Table 6. Band-gap energy of some solids
Material	E_g (eV)
ZnLu2S4	3.7
thallium vanadium sulfide	1.8
SnBi2S4	0.54
CoTa3S6	0
Ag2SrSiS4	2.08
RuS1.95	1.36
indium(II) sulfide	1.9
Tl2Ge2S5	2.6
thallium monosulfide	0.9
Cu0.8Ag0.2In5S8	1.34